Reported measurements

Fe3GeTe2 (P63/mmc, 2 K): Orbital moment per Fe atom (site average, parallel to the spin, the value itself and not a change) in Fe3-δGeTe2 with δ = 0.41 Fe vacancies per formula unit, at 2 K and 6 T by measurement -> value 0.08 muB per Fe